K₂Ce(PO₄)₂ exhibits a gap of 2.46 eV.

Lutetium(III) phosphate exhibits a gap of 8.27 eV.

OsZrP is a metallic conductor, and has no gap.

The gap of K₂BaP₂S₆ is 4.1 eV.

Rb₄GeP₄S₁₂ is characterized by a gap of approximately 3.0 eV.

CsAgPSe₃ is a semiconductor whose gap is around 2.55 eV.

The gap in TlBiP₂S₆ amounts to around 1.81 eV.

The accepted value for the gap of MnP₄ (C2/c) is 0.28 eV.

$E_g$(CsCuPSe₃) = 2.44 eV.

Cu₆PS₅Cl's gap is 2.22 eV.